Zn3P2 ($E_g$ = 1.5 eV) is a semiconductor. EuCo2P2 is a metal ($E_g$ = 0 eV). GeP is a semiconductor with a gap of 0.9 eV. B6P ($E_g$ = 3.3 eV) is a wide-gap material.